SrP₂ exhibits a band gap of about 1.3 eV.

The accepted value for the band gap of Ag₆Ge₁₀P₁₂ is around 0.76 eV.

The band gap in CuPS₃ amounts to approximately 2.2 eV.

Another example is LiZnP, with a band gap of 2.04 eV.

$E_g$(ZnSiP₂) = 2.1 eV.

Cd3As1.32P0.68 is characterized by a band gap of around 0.23 eV.

For TlSbP₂S₆, the band gap is 2.34 eV.

CaPd₂P₂ has no band gap: it is a metal.

For Eu₃InP₃, the band gap is 0.5 eV.

How wide is the band gap in K₄GeP₄S₁₂? It's approximately 3.0 eV.